CsSnBrCl2's band gap is around 2.42 eV. For CuSe2Cl, Eg = 1.45 eV. With a band gap of approximately 2.38 eV, rubidium hexachlorotellurate(IV) is a semiconductor. Rb7Sb3Cl16 is a wide-gap material. Its band gap is 3.27 eV. Hg3S2Cl2 has a band gap of 2.56 eV. With a band gap of 4.17 eV, CsAgCl2 is a wide-gap material. It takes approximately 2.41 eV to lift an electron across the band gap of Hg3AsS4Cl. The band gap of Ca2BN2Cl is about 3.99 eV. Ca3Cu2O4Cl2 and CsPb2Cl1.77Br3.23 have band gaps of 1.4 and 3.91 eV, respectively.